| Crystal | Band gap (eV) |
|---|---|
| CuSbSe2 | 1.1 |
| CuGa3S5 | 2.4 |
| K2TiCu2S4 | 2.04 |
| CuIn2Se3.5 | 1.22 |
| MnCuSb | 0 |
| LaCu5 | 0 |